The energy gap is 0 eV for Mo3Pt, 0 eV for PtSc, 1.88 eV for cesium hexabromoplatinate (Cs2PtBr6) and 0 eV for GaPt.